InMo3Se3 has no gap: it is a metal. Consider Li2In2GeSe6, which has a gap of around 2.3 eV. What is the gap of Zn2InGaO5? It is around 3.23 eV. Eg(Cu0.75Ag0.2InTe2) = 0.93 eV.